Researchers measured FeS (P63/mmc) and found that its unit cell is a = 3.43 Å, c = 5.79 Å, 14.7 Å³ per atom.
Researchers measured Tb2O2Se (P-3m1, 100 K) and found that its unit cell is c = 6.81 Å.
Researchers measured Bi2Pd (I4/mmm, tetragonal beta phase) and found that its unit cell is a = 3.37 Å, c = 12.98 Å.
When YVO4 (I41/amd, powder, 295 K) is measured, the unit cell is a = 7.11 Å, c = 6.3 Å.
Researchers measured NaP2H17C5N2O11 (P-1, 193 K) and found that its unit cell is a = 6.67 Å, b = 6.68 Å, c = 15.57 Å.
When BaZrS3 (Pnma, 296 K) is measured, the unit cell is a = 7.08 Å, b = 9.99 Å, c = 7.03 Å.
Researchers measured ErAl20V2 (Fd-3m) and found that its unit cell is a = 14.52 Å, 16.6 Å³ per atom.
Researchers measured EuNi5 (P6/mmm) and found that its unit cell is a = 4.91 Å, c = 3.96 Å.
When Lu5GaS9 (P-1, 293 K) is measured, the unit cell is 23.8 Å³ per atom.
When YFe1.9Ni0.1Si2 (I4/mmm) is measured, the unit cell is a = 3.92 Å, c = 9.91 Å.
When TiC (Fm-3m) is measured, the unit cell is a = 4.32 Å.
Researchers measured YbNi4As2 (P42/mnm, powder) and found that its unit cell is a = 7.2 Å, c = 3.75 Å.
When YbIrSb (Pnma) is measured, the unit cell is a = 7.01 Å.
When K4Ge23 (Pm-3n) is measured, the unit cell is a = 10.71 Å, 22.7 Å³ per atom.
When CH (P-4n2, 15 K) is measured, the unit cell is a = 7.67 Å, c = 9.19 Å, 8.5 Å³ per atom.
When C5H6O5N2 (P212121, 100 K) is measured, the unit cell is a = 5.02 Å, b = 7.37 Å, c = 18.44 Å, 9.5 Å³ per atom.